Bi2Sn2O7 possesses a band gap of approximately 2.75 eV. CeORuP has a band gap of 0 eV. It is a metal. CeClO is known to have a band gap of 3.05 eV. C24H66N6O3Bi3I17 is a semiconductor whose band gap is 1.59 eV. Ag2SeO3 possesses a band gap of about 3.72 eV. Tl2Mn2O7 is a semiconductor whose band gap is 1.6 eV.